Laboratory data

[measured] TaN (P-62m): Pressure derivative of the bulk modulus at zero pressure, K0' = dK/dP, from a third-order Birch-Murnaghan fit of volume against pressure (with K0 = 288 GPa); positive means it stiffens on compression: value = 4.7 1
[measured] CaTiO3 (Pnma, orthorhombic GdFeO3-type perovskite, 300 K): K' from third-order Birch-Murnaghan: value = 6.6 1
[measured] In (I4/mmm, polycrystal, 295 K): ratio of a polycrystal's electrical resistance at a nearly hydrostatic pressure of 10,000 kgf/cm2 (0.98 GPa) to that at 1 atm, at room temperature, not corrected for the change of the sample's dimensions: value = 0.891 1
[measured] GaSb (F-43m, polycrystal, 373 K): Bridgman parameter g = -(d ln kappa / d ln V) of the lattice thermal conductivity of as-crystallised polycrystalline GaSb at 373 K, under hydrostatic pressure of 0.15-0.35 GPa; positive means the conductivity rises on compression: value = 9 1
[measured] GaAs (F-43m, 298 K): Pressure derivative dB/dP of the isothermal bulk modulus in the volume-pressure equation of state, near zero pressure at 25 °C (positive: the crystal gets harder to compress as hydrostatic pressure rises): value = 4.67 1
[measured] Sn (I41/amd, 295 K): Electrical resistance of white tin at room temperature under a pressure of 10,000 kg/cm2 (0.98 GPa), divided by its resistance at 1 atm; below 1 means that pressure lowers it (resistance ratio, not corrected for the change of dimensions): value = 0.91 1
[measured] CuSbS2 (Pnma): Pressure derivative of the bulk modulus, K' = dK/dP, of Pnma CuSbS2 (positive: stiffens under pressure), from a third-order Birch-Murnaghan fit over 0 to 10.7 GPa with K0 = 49 GPa; uncertainty 0.9: value = 6.9 1
[measured] BaTiO3 (R3m, 4.2 K): EPR g factor of an isolated Pt3+ ion (5d7, spin 1/2, one electron more than Pt4+) on a Ti site of rhombohedral BaTiO3 at 4.2 K, with the field parallel to the centre's tetragonal Jahn-Teller axis, at zero stress: value = 1.958 1
[measured] SrYbSi4N7 (P63mc, powder, hexagonal nitridosilicate): B0', third-order Birch-Murnaghan: value = 4.4 1
[measured] SiO2 (P42/mnm, rutile-type (stishovite), 300 K): K'0 at zero pressure, third-order Birch-Murnaghan fit to single-crystal and powder data: value = 4.59 1
[measured] PbSe (Fm-3m, powder, 298 K): Pressure derivative dK/dP of the isothermal bulk modulus of rock-salt PbSe at 298 K, from a third-order Birch-Murnaghan fit over 0 to 5.2 GPa of hydrostatic pressure with K0 = 47.9 GPa (positive: stiffens under compression): value = 5.4 1
[measured] GeTe (R3m, film, 62 nm): Ratio of long to short Ge-Te bond lengths (Peierls distortion) in a bulk-like (0001)-oriented film 62 nm thick; it rises to 1.19 on thinning to 2.8 nm: value = 1.11 1
[measured] NaCl (Pm-3m, polycrystal, 295 K): Bridgman parameter g = -dln(thermal conductivity)/dln(volume) under pressure (positive where compression raises the conductivity), of the high-pressure CsCl-type phase, fitted between about 35 and 66 GPa at room temperature: value = 5.5 1
[measured] Rh (Fm-3m, powder, fcc, 300 K): K0' isothermal, Vinet EoS: value = 5.7 1
[measured] As (R-3m, 295 K): Hexagonal axial ratio c/a of arsenic at a hydrostatic pressure of 26.5 GPa, where it drops to the cubic-lattice value; it falls with pressure from the ambient cell a = 3.7599 A, c = 10.551 A: value = 2.45 1
[measured] KBe2BO3F2 (R-3c, at 400 nm, in the basal plane): Ordinary refractive index at 400 nm of the R32 polymorph of KBe2BO3F2 (the R32 phase's own value, not a change from R-3c): value = 1.492 1